The accepted value for the bandgap of NaInS₂ is 2.3 eV.

E_g(Zn₄In₂S₇) = 2.79 eV.

For TmIn₃, the bandgap is zero.

CeIn₃ is a metal (E_g = 0 eV).

Ce₂IrIn₈ is metallic, so its bandgap is 0 eV.

Take the bandgap of InSbSe₃ to be about 1.1 eV.